The energy gap of CePt5 is 0 eV, as it is metallic. What is the energy gap of cerium metal? It has none, as it is a metal. The valence and conduction bands of CeCd3P3 are separated by about 0.75 eV. CeZn is a metallic conductor, and has no energy gap.